What is the forbidden gap of TaP? It has none, as it is a metal.

What is the forbidden gap of Li3PO4? It is 8.0 eV.

Te2P2O9 has a forbidden gap of 4.3 eV.

Pb2P2S6 is a semiconductor with a forbidden gap of 2.57 eV.